Forbidden gap
- MnCN2: 3.4 eV
- Li3CaMnN3: 1.19 eV
- Eu2MnGe2S6O: 2.34 eV
- Mn2Ga2S5: 1.58 eV
- Rb2MnP2Se6: 2.41 eV
- MnGa4: 0 eV
- Mn5Ge3: 0 eV
- Li2MnSnSe4: 2.03 eV
- MnNb3S6: 0 eV
- MnPt: 0 eV